rhenium trioxide
Band gap: 0 eV

La₄Re₆O₁₉
Band gap: 0 eV

Ce₂RhIn₈
Band gap: 0 eV

RhMo
Band gap: 0 eV

CeRh₂As₂
Band gap: 0 eV

Cr₃Rh
Band gap: 0 eV